La3Se4 is a metallic conductor, and has no bandgap.

What is the bandgap of K3Rb3Zn4Sn3Se13? It is about 2.6 eV.

Another example is RbSmGeSe4, with a bandgap of about 2.2 eV.

What is the bandgap of zirconium triselenide (ZrSe3)? It is about 1.1 eV.

Copper(I) selenide is a semiconductor whose bandgap is 1.2 eV.

The valence and conduction bands of Fe2SiSe4 are separated by 0.66 eV.

GeS0.63Se0.37 is a semiconductor with a bandgap of about 1.42 eV.

Take the bandgap of Tb4Ti(SeO)4 to be approximately 0.33 eV.

Se (hexagonal) has a bandgap of 1.8 eV.

For K2Cu2Sn2Se6, the bandgap is around 1.04 eV.